{"formula": "VRu (Pm-3m): Critical hydrostatic pressure (14 ± 2 kbar) above which the cubic CsCl-type phase stays stable down to 0 K in V-rich VRu with 46 at.% Ru; pressure lowers the temperature of the cubic-to-tetragonal transformation that occurs on cooling until it is fully suppressed", "source": "experimental", "value [kbar]": 14}
{"formula": "Cs (Im-3m, bcc (Cs-I) to fcc (Cs-II)): bcc to fcc structural transition", "source": "experimental", "value [kbar]": 23.7}
{"formula": "PbF2 (Fm-3m, 295 K): Approximate pressure at which cubic fluorite β-PbF2 transforms to orthorhombic Pnma α-PbF2 on compression at room temperature; the α phase is retained on release to ambient pressure", "source": "experimental", "value [kbar]": 4}
{"formula": "MnO (R-3m): Approximate uniaxial stress along cubic [111] (the rhombohedral c axis, normal to the (0001) plane) at which the antiferromagnetic ordering transition of MnO changes from first order to continuous (tricritical point); the load is uniaxial compression, not an imposed biaxial strain", "source": "experimental", "value [kbar]": 5}